Measured properties

- Ga2O3 (R-3c, 295 K): Near-surface electron density at room temperature in undoped, originally highly resistive alpha-Ga2O3 after hydrogen plasma treatment (330 degC, 30 min): hydrogen makes it strongly n-type. The H content and site were not measured; the authors favour donor complexes of H with Ga vacancies: value (measured) 9 1e18 cm-3